[measured] Rb (Im-3m, 273.15 K): Resistivity of solid bcc Rb at 273.15 K under 0.49 GPa of hydrostatic pressure (uniform compression, not biaxial strain); compression lowers it from 12.71e-8 Ohm m at zero pressure in the same run: value = 6.41 1e-8 Ohm m
[measured] K (Im-3m, 273 K): Electrical resistivity of solid potassium at 273 K under a hydrostatic pressure of 1.176 GPa, down from 6.453e-8 Ohm m at zero pressure: value = 1.633 1e-8 Ohm m
[measured] Li (Im-3m, polycrystal, 303 K): Resistivity of bcc Li at 303 K under 2.94 GPa of hydrostatic pressure, up from 9.81e-8 Ohm m at 0.245 GPa: value = 11.39 1e-8 Ohm m
[measured] K (Im-3m, 303 K): Electrical resistivity of solid potassium at 303 K under a hydrostatic pressure of 1.96 GPa, down from 7.600e-8 Ohm m at zero pressure: value = 1.25 1e-8 Ohm m
[measured] Na (Im-3m, 333 K): Electrical resistivity of bcc sodium at 333 K under a hydrostatic pressure of 0.980 GPa, down from 5.689e-8 Ohm m at zero pressure: value = 3.31 1e-8 Ohm m
[measured] Rb (Im-3m, 303 K): Minimum of the electrical resistivity of solid bcc Rb against hydrostatic pressure at 303 K, reached at 1.76 to 1.86 GPa, down from 13.28e-8 Ohm m at zero pressure; it rises again at higher pressure: value = 3.66 1e-8 Ohm m
[measured] Rb (Im-3m, 303 K): Resistivity of solid bcc Rb at 303 K under 0.196 GPa of hydrostatic pressure (uniform compression, not biaxial strain); compression lowers it from 13.28e-8 Ohm m at zero pressure: value = 9.1 1e-8 Ohm m